The bandgap is 5.79 eV for RbZn₂BBr₂O₃ and 4.91 eV for RbH.